The energy gap is 0 eV for LuIn3, 3.6 eV for SrIn2O4, 2.0 eV for HgIn2S4, 1.99 eV for Li3InP2, 0 eV for YbIn5Co and 0 eV for IrV2.